Table 8. Gap of some solids
Material	$E_g$ (eV)
Ba2Bi3	0
BiSCl	1.89
RuBi3	0
Bi12SiO20	3.25
BiI3	1.7
Mg3Sb1.5Bi0.5	0.28